| compound | value [La fraction x], measured |
|---|---|
| SrFeO3 (Pm-3m, powder, 295 K): Approximate La fraction x on the Sr site above which cubic (Pm-3m) Sr1-xLaxFeO3 becomes rhombohedral (R-3c, tilted octahedra) at room temperature. Samples are cubic for x up to 0.25 and rhombohedral from x = 0.33 | 0.3 |